{"formula": "MgF2 (P42/mnm): Slope dP/dT of the boundary between rutile-type and CaCl2-type (Pnnm) MgF2 from 300 to 700 K (positive: the transition pressure rises on heating)", "source": "experimental", "value [MPa/K]": 8.7}